| Compound | Forbidden gap (eV) |
|---|---|
| Sn2P2Se6 | 1.73 |
| CdGa2Se4 | 2.43 |
| CsHfCuSe3 | 1.2 |
| Bi2TeSe2 | 0.25 |